La3NbO7
Bandgap: 3.9 eV

ZnSb2O6
Bandgap: 3.38 eV